MnAlGe
Band gap: 0 eV

MnP₄ (C2/c)
Band gap: 0.28 eV

MnPSe₃
Band gap: 2.27 eV

MnSb₂Se₄
Band gap: 0.31 eV

Cu2.05Mn0.98Sn0.99Se4
Band gap: 1.21 eV

MnF₂
Band gap: 9.0 eV

BiMnO₃
Band gap: 0.9 eV

Mn₅Si₃
Band gap: 0 eV

Li₂SrMn₂N₂
Band gap: 0 eV

Mn₃TeO₆
Band gap: 2.6 eV